Measured properties

HgSe (F-43m): Hexagonal lattice constant a of HgSe after its change from zinc blende to the trigonal cinnabar structure (P3121/P3221, three formula units per cell), measured under a pressure of 2.25 GPa by measurement -> value 4.174 A